Values from experiment

## GdTlPd (P-62m)
Experimental results
unit cell: a = 7.766 Å, c = 3.807 Å, 22.09 Å³ per atom